Measured properties

## Cs2ThN6O18 (P21/c, 123 K)
Experimental results
unit cell: 14.50 Å³ per atom

## NbAs (I41md, 295 K)
Experimental results
unit cell: a = 3.45 Å, c = 11.671 Å

## NaLaS2 (Fm-3m, 301 K)
Experimental results
unit cell: a = 5.877 Å

## AsS (P21/c, 293 K)
Experimental results
unit cell: 24.92 Å³ per atom

## C13H23N3O3 (P1, 293 K)
Experimental results
unit cell: 8.89 Å³ per atom

## EuZn2P2 (P-3m1, powder, 300 K)
Experimental results
unit cell: a = 4.087 Å, c = 7.007 Å

## LiTm2Cl5 (C2/c)
Experimental results
unit cell: 22.13 Å³ per atom

## TmCo2B2C (I4/mmm, polycrystal, 295 K)
Experimental results
unit cell: a = 3.473 Å, c = 10.647 Å

## DyH2 (Fm-3m)
Experimental results
unit cell: a = 5.201 Å, 11.72 Å³ per atom

## Hf3Pd4P3 (Pnma)
Experimental results
unit cell: c = 9.954 Å

## C6H5ON2Br (P21/c, 293 K)
Experimental results
unit cell: 11.86 Å³ per atom

## As2Pb8O13 (C2/m)
Experimental results
unit cell: 17.71 Å³ per atom

## Sr2FeCoO5.89 (I4/m, 300 K)
Experimental results
unit cell: a = 5.461 Å, c = 7.711 Å

## Ca4NdB3O10 (Cm, powder, 295 K)
Experimental results
unit cell: a = 8.13 Å, b = 16.056 Å, c = 3.593 Å

## LiIO3 (P42/n)
Experimental results
unit cell: a = 9.66 Å, c = 6.21 Å, 14.49 Å³ per atom

## NaNbO3 (R-3, powder)
Experimental results
unit cell: a = 5.335 Å, c = 15.611 Å